BiGdO3
Gap: 2.25 eV

BiNa
Gap: 0 eV

La0.92Bi1.08S3
Gap: 0.98 eV

KBi3S5
Gap: 1.26 eV